Laboratory data

Researchers measured NaMnFeF6 (P321, powder, for Fe, 2 K) and found that its ordered moment is 4.34 μB.
Researchers measured Ni2SiO4 (Pnma, the larger of two sites' moments, at 2 K, by neutron diffraction, on a powder, for Ni) and found that its ordered moment is 2.08 μB.
When CaCo2P2 (I4/mmm, by neutron diffraction, on a powder, for Co) is measured, the ordered moment is 0.32 μB.
Researchers measured LaMn7O12 (C2/m, the largest, on the A-site manganese, at 1.5 K, by neutron diffraction, on a powder, for Mn) and found that its ordered moment is 3.86 μB.
Researchers measured Ti0.96Fe2.04 (P63/mmc, for Fe, 4 K) and found that its ordered moment is 1.256 μB.
When Nd2NiIrO6 (P21/c, powder, monoclinic ordered double perovskite, for Ni, 1.5 K) is measured, the ordered moment is 1.98 μB.
Researchers measured EuFe2As2 (Fmmm, ThCr2Si2-type, orthorhombic, for Eu) and found that its ordered moment is 6.8 μB.
When Fe (Fm-3m, nanostructure, for Fe) is measured, the ordered moment is 0.7 μB.
When LiFeCr4O8 (I-4m2, powder, tetragonal, conical magnetic state, for Fe) is measured, the ordered moment is 4.2 μB.
Researchers measured U2Pd2In (P4/mbm, for U) and found that its ordered moment is 1.4 μB.
When BaFe2S0.33Se2.67 (Pnma, for Fe, 1.5 K) is measured, the ordered moment is 2.8 μB.
Researchers measured TbCrO4 (I41/a, powder, for Cr, 2 K) and found that its ordered moment is 1.089 μB.
Researchers measured BaNi2(AsO4)2 (R-3, for Ni, 4.2 K) and found that its ordered moment is 2 μB.
When Ti0.96Fe2.04 (P63/mmc, for Fe, 4 K) is measured, the ordered moment is 1.2 μB.
When USn2 (Cmmm, powder, for U, 1.5 K) is measured, the ordered moment is 1.56 μB.
When MgV2O4 (I41/amd, for V) is measured, the ordered moment is 0.7 μB.